For Cs₃Bi₂Br₉, the energy gap is 2.54 eV. The conduction band of EuV₂BiO₈ lies 2.64 eV above its valence band. BiCuSO is a semiconductor whose energy gap is approximately 1.07 eV. Consider Ag0.65Bi0.45I2, which has an energy gap of around 1.5 eV. What is the energy gap of Bi₃Sr? It has none, as it is a metal. What is the energy gap of YbV₂BiO₈? It is around 2.6 eV. How wide is the energy gap in BiBr? It's about 0.22 eV. Cs₃Bi has a wider energy gap (0.5 eV) than PbBi₂Te₄ (0.2 eV). For PbBi₂Se₄, the energy gap is 0.32 eV.